Values from experiment

Q: What unit cell has been measured for CuHIO4 (Pnma)?
A: a = 10.78 Å, b = 6.71 Å, c = 4.78 Å, 12.4 Å³ per atom.